Bi0.6Dy0.4VO4 exhibits a bandgap of 2.62 eV. How wide is the bandgap in argentous oxide (Ag2O)? It's 1.2 eV. The valence and conduction bands of MgCu2O3 are separated by about 1.0 eV. For scandium phosphate, the bandgap is about 7.2 eV.